Energy gap
- Sr0.95Ti0.95Cu0.05O3: 3.27 eV
- titanium oxyfluoride (TiOF₂): 2.97 eV
- cesium titanium iodide: 1.02 eV
- SrLa₄Ti₄O₁₅: 3.82 eV
- dizinc titanate: 3.44 eV
- Y₄Ti(SeO)₄: 0.32 eV
- Ti0.99Sn0.01O2: 3.32 eV
- FeTi: 0 eV
- Ti₃GaO: 0 eV
- La₂TiZnO₆: 3.9 eV